Some typical values of the forbidden gap are 1.0 eV for Rb₃Sb, 3.38 eV for ZnSb₂O₆, 0 eV for NiSbS, 0 eV for LaCuSb₂, 0 eV for Nb₃Sb and 1.1 eV for Ca6Sb0.94Bi1.06N2.